Consider CuPb13Sb7S24, which has a band gap of 1.44 eV. PbCO3 (Eg = 4.4 eV) is a wide-gap material.